ZnTe has a 2.26 eV gap.

ZnAg is metallic, so its gap is 0 eV.

Take the gap of Cu2.10Zn1.02Ge0.77Si0.20Se4 to be around 1.41 eV.

For Zn₂SiO₄, the gap is 5.4 eV.